Table 1. Band gap of some solids
Material	E_g (eV)
FeSb2Te	0.27
TaFe2	0
Li0.5Zn0.5Ge1.5Ga0.5N3	3.27
Mo2GaC	0
Zn3GaInS6	3.26
silver gallium telluride	1.32
MnGa4	0
strontium gallate	4.7
Mn2Ga2S5	1.58
TiGa3	0